Bandgap
- HfOsP: 0 eV
- GeP: 0.9 eV
- Li₃AlP₂: 2.75 eV
- LaPt₃P: 0 eV
- LaZn₃P₃: 0.4 eV
- NH₄H₂PO₄: 6.8 eV